Band gap
- Lu₂Fe₃Si₅: 0 eV
- LuGa₃: 0 eV
- LuAl₃: 0 eV
- Lu0.5Dy0.5VO4: 3.64 eV
- LuVO₄: 3.8 eV
- Lu₂S₃: 3.18 eV
- Ir₂Lu: 0 eV
- LuPd₂Si₂: 0 eV
- Lu0.5Tm0.5VO4: 3.66 eV
- Lu₃Ga₅O₁₂: 5.53 eV